Table 3. Band gap of some solids
Material	Eg (eV)
BaGe₇P₁₂	1.6
Si0.068Ge0.916Sn0.016	0.71